## Ti3.25Zr1.75Sn3 (P63/mcm)
Measured results
unit cell: a = 8.237 Å, c = 5.591 Å

## Rb2B7H5O14 (P21/c, 298 K)
Measured results
unit cell: 11.51 Å³ per atom

## YIrGe (Pnma, powder)
Measured results
unit cell: a = 6.834 Å, b = 4.263 Å, c = 7.62 Å

## Mo4.84Fe0.16Si3 (I4/mcm)
Measured results
unit cell: a = 9.642 Å, c = 4.902 Å

## GdNiAl4Ge2 (R-3m, powder, 295 K)
Measured results
unit cell: a = 4.099 Å, c = 30.978 Å

## CrSb (P63/mmc)
Measured results
unit cell: a = 4.108 Å, c = 5.44 Å, 19.88 Å³ per atom

## HoIn3 (Pm-3m)
Measured results
unit cell: a = 4.573 Å, 23.91 Å³ per atom

## La2FeCoO6 (Pnma)
Measured results
unit cell: a = 5.435 Å, b = 7.702 Å, c = 5.485 Å

## La3CuGeS7 (P63, 296 K)
Measured results
unit cell: a = 10.293 Å, c = 5.862 Å, 22.41 Å³ per atom

## Cd(IO3)2 (P212121, 298 K)
Measured results
unit cell: c = 17.48 Å

## N6H26NiC10O8Cl2 (P-1, 293 K)
Measured results
unit cell: 9.46 Å³ per atom

## KLiP2O6 (P21/c)
Measured results
unit cell: 13.83 Å³ per atom

## CrSBr (Pmmn, orthorhombic layered, 10 K)
Measured results
unit cell: a = 3.511 Å, b = 4.746 Å, c = 7.916 Å

## Ni2Hg2OF6 (Fd-3m)
Measured results
unit cell: a = 10.326 Å, 12.51 Å³ per atom

## Zr0.97V0.03O2 (P21/c)
Measured results
unit cell: a = 5.145 Å, b = 5.206 Å, c = 5.317 Å

## BaTeMoO5F2 (P21/c, 293 K)
Measured results
unit cell: 15.20 Å³ per atom